IrW3 has a gap of 0 eV. It is a metal.

TiIrSb is a semiconductor with a gap of about 2.4 eV.